The gap is 3.74 eV for lithium hexathiohypodiphosphate (Li4P2S6), 0 eV for Li2IrSi3, 3.61 eV for Li2In2SiS6, 3.67 eV for Li2TiTeO6, 2.3 eV for Li2In2GeSe6, 3.75 eV for Li2SrGeS4, 7.15 eV for lutetium disilicate (Lu2Si2O7), 2.06 eV for LuFeO3, 0 eV for LuCo2 and 1.75 eV for Lu0.5Sc0.5FeO3.